Band gap
- LaIn3: 0 eV
- LaPd2Sb2: 0 eV
- LaNiSi: 0 eV
- La5Cu6O4S7: 2.0 eV